Forbidden gap
- BiOBr0.125I0.875: 1.75 eV
- Cs2BiAgCl6: 2.77 eV
- BiOBr0.375I0.625: 1.76 eV
- Bi2BrIO2: 1.86 eV
- AgBi(PSe3)2: 1.4 eV
- LiBi4Nb3O14: 3.0 eV